For SrLaCuS3, the gap is 1.86 eV. What is the gap of Gd2SO2? It is 4.6 eV. Sc2S3 is a semiconductor whose gap is approximately 2.8 eV. The gap in K3Ta2AsS11 amounts to approximately 2.21 eV.